AgBr0.75I0.25 is characterized by a bandgap of 2.45 eV.

The bandgap in Cu0.55Ag0.4InTe2 amounts to 0.89 eV.

AgIn5Se8 is a semiconductor with a bandgap of about 1.1 eV.

The valence and conduction bands of AgH3C4IN are separated by 2.92 eV.

Take the bandgap of AgNb0.35Ta0.65O3 to be 3.0 eV.

AgInO2 is a semiconductor whose bandgap is approximately 1.92 eV.

With a bandgap of 1.11 eV, Ag3SI (β) is a semiconductor.

AgMg has a bandgap of 0 eV. It is a metal.

The bandgap of Ag3AsO4 is 1.55 eV.

The accepted value for the bandgap of AgTlS2 is approximately 1.1 eV.